In2O3(ZnO)3
Band-gap energy: 2.6 eV

LiIn2CuSe4
Band-gap energy: 1.5 eV

In3Sn
Band-gap energy: 0 eV

Na3In2P3
Band-gap energy: 1.27 eV

CeInPt4
Band-gap energy: 0 eV

In2Cu0.9AgTe4
Band-gap energy: 0.89 eV